Laboratory data

| composition | work function [eV], experimental |
|---|---|
| Na (Im-3m, film, 94.4 nm, 80 K) | 2.49 |
| Mo (Im-3m, (116) face) | 4.33 |
| W (Im-3m, (310) face) | 4.32 |
| LaB6 (Pm-3m, (110) face, 300 K) | 2.65 |